Laboratory data

formula	superconducting temperature (measured) [K]
LuRh4B4 (P42/nmc)	11.76
Al (Fm-3m)	1.2
Tl(NiSe)2 (I4/mmm, by resistivity, on a single crystal)	3.7
UPt3 (P63/mmc, by electrical resistance, on a single crystal)	0.56
FeSe (P4/nmm, roughly, by electrical resistivity, on a single crystal)	8
YC2 (I4/mmm, at the onset of a sharp transition, on a heat-treated sample)	4.02
SnAs (Fm-3m, roughly, from the resistivity, on a crystal)	3.6
SrSi2 (I41/amd)	3.1
B4Rh4Th (P42/nmc)	4.34
BaRh2P2 (I4/mmm, by resistivity and heat capacity, on single crystals)	1
UBe13 (Fm-3c, by heat capacity, on an annealed single crystal)	0.94
WB (Cmcm, by magnetic measurements)	2.8